| Material | $E_g$ (eV) |
|---|---|
| NbS2Cl2 | 1.89 |
| Tl3PS4 | 2.2 |
| Cu(NCS)2 | 1.3 |
| NaLiZnS2 | 3.41 |
| Ag2SO4 | 3.86 |
| Dy4GaSbS9 | 2.58 |
| Ba3FeS4Cl | 1.65 |
| Cr2S3 | 0.9 |
| Tl2SnS3 | 1.44 |
| SrCdSnS4 | 2.05 |